In the laboratory, ScCuO2 (P63/mmc, 50 K) shows a unit cell of a = 3.216 Å, c = 11.408 Å, 12.77 Å³ per atom.

According to lab measurements, ZnFe4NiO8 (Fd-3m) has a unit cell of a = 8.373 Å.

In the laboratory, Eu3Ga4Ge6 (C2/m) shows a unit cell of 22.04 Å³ per atom.

According to lab measurements, LiMn2O4 (Fd-3m) has a unit cell of a = 8.242 Å, 10.00 Å³ per atom.

According to lab measurements, Ba2Bi2Se3O2 (P21/c, powder, 295 K) has a unit cell of a = 9.82 Å, b = 4.19 Å, c = 13.904 Å.

According to lab measurements, ZrHg3(SeBr3)2 (P21/c) has a unit cell of b = 7.568 Å.

In the laboratory, Sr0.99La0.01CuO2 (Cmcm, 300 K) shows a unit cell of a = 3.576 Å, b = 16.327 Å, c = 3.916 Å.

According to lab measurements, V4Pb7O8F18 (P21/c, 100 K) has a unit cell of 13.87 Å³ per atom.

According to lab measurements, MgSiO3 (P21/c, powder, 299 K) has a unit cell of a = 9.607 Å, b = 8.815 Å, c = 5.169 Å.

In the laboratory, Pu5Si3 (I4/mcm) shows a unit cell of a = 11.409 Å, c = 5.448 Å, 22.16 Å³ per atom.

According to lab measurements, In(GaAu)2 (P63/mmc, 293 K) has a unit cell of a = 4.21 Å, c = 12.986 Å.

In the laboratory, LiMn2O4 (Fd-3m) shows a unit cell of a = 8.251 Å, 10.03 Å³ per atom.

According to lab measurements, C20H10CoN12 (P-1, 298 K) has a unit cell of 12.17 Å³ per atom.

According to lab measurements, Co3C7S2O7 (P-1) has a unit cell of 17.64 Å³ per atom.

In the laboratory, Ni2.9Cu0.1Ge (Pm-3m) shows a unit cell of a = 3.578 Å.

According to lab measurements, H2O (C2221) has a unit cell of a = 4.5 Å, b = 7.8 Å, c = 5.56 Å, 8.13 Å³ per atom.

In the laboratory, LiGaCr4S8 (F-43m, powder, A-site ordered cubic spinel, 300 K) shows a unit cell of a = 9.966 Å.

In the laboratory, Pb2CCl2O3 (P4/mbm) shows a unit cell of a = 8.16 Å, c = 8.883 Å, 18.48 Å³ per atom.

According to lab measurements, SrHfO3 (Pnma, powder) has a unit cell of a = 5.765 Å, b = 8.134 Å, c = 5.752 Å.

In the laboratory, TmRhIn5 (P4/mmm) shows a unit cell of a = 4.587 Å, c = 7.36 Å.

In the laboratory, CoCr2O4 (Fd-3m, ceramic, cubic spinel) shows a unit cell of a = 8.335 Å.

According to lab measurements, NaMnF4 (P21/c) has a unit cell of 12.81 Å³ per atom.

In the laboratory, H6C2SN3O2 (C2/c, 293 K) shows a unit cell of 10.26 Å³ per atom.

According to lab measurements, YYbV2O8 (I41/amd) has a unit cell of a = 7.082 Å, c = 6.268 Å.

In the laboratory, LiZnAs (F-43m, powder) shows a unit cell of a = 5.939 Å.

In the laboratory, NaInO2 (R-3m, rhombohedral delafossite, hexagonal setting) shows a unit cell of a = 3.235 Å.

In the laboratory, VPO5 (P4/n) shows a unit cell of a = 6.02 Å, c = 4.42 Å.

In the laboratory, Sr2Fe2S2OF2 (I4/mmm, 293 K) shows a unit cell of a = 4.04 Å, c = 17.998 Å, 16.32 Å³ per atom.

According to lab measurements, RbAuCl4 (C2/c) has a unit cell of 29.33 Å³ per atom.

According to lab measurements, SmRh2 (Fd-3m) has a unit cell of a = 7.54 Å, 17.86 Å³ per atom.

In the laboratory, UAsS (P4/nmm) shows a unit cell of a = 3.88 Å, c = 8.16 Å.

According to lab measurements, Mg5Pd2 (P63/mmc) has a unit cell of a = 8.671 Å, c = 8.164 Å, 18.99 Å³ per atom.